La3Sb4Au3's band gap is 0.15 eV.

La2Rh3Si5 is a metal, with no band gap.

The valence and conduction bands of LaMg6Ga6S16 are separated by 3.0 eV.

For BaLa4Ti4O15, E_g = 3.85 eV.

With a band gap of 1.87 eV, LaH3 is a semiconductor.

LaO has a band gap of 0 eV. It is a metal.

LaPd2Si2 is a metal, with no band gap.

For LaCu6, the band gap is zero.

LaRhP is metallic, so its band gap is 0 eV.

How wide is the band gap in La4Ti3O12? It's about 3.9 eV.